Laboratory data

## Li2CaSiO4 (I-42m, from absorption less the Stokes shift)
Measured results
Eu2+ emission energy: 2.6 eV